SiH0.8O0.1Cl0.1
Band gap: 2.53 eV

Ba₃SiO
Band gap: 0.62 eV

Na₂Ga₂SiS₆
Band gap: 3.93 eV

Ce₂SiS₅
Band gap: 2.34 eV

SiP₂
Band gap: 2.0 eV

V₅Si₃
Band gap: 0 eV